The energy gap is 2.74 eV for C24H26N2O2S2 and 2.01 eV for Ca5As2(NH)2.